Laboratory data

CdI2 (P63mc, an indirect gap, at an unstated temperature, from the absorption edge) by measurement -> band gap 3.47 eV
Cd(InTe2)2 (I-4, photocurrent spectroscopy, 295 K) by measurement -> band gap 1.2 eV